{"formula": "Zn(CrS2)2 (Fd-3m, powder, 2 K): Partial ordered Cr moment at 2 K belonging to the collinear order k = (1/2, 1/2, 0), one of three coexisting antiferromagnetic components (the others give 1.13 and 0.69 muB); not the full moment of a Cr atom", "source": "measured", "value [muB per Cr]": 1.18}